zinc molybdenum oxide
Bandgap: 3.22 eV

zinc aluminum sulfide (ZnAl2S4)
Bandgap: 3.42 eV

MnZnTe2
Bandgap: 2.0 eV

ZnP2 (P41212)
Bandgap: 2.21 eV

Ca2ZnN2
Bandgap: 1.6 eV

lithium zinc phosphide
Bandgap: 2.04 eV

SrZnSnS4
Bandgap: 2.83 eV

CuZn
Bandgap: 0 eV

YbZnSn
Bandgap: 0 eV

Zn4In2S7
Bandgap: 2.79 eV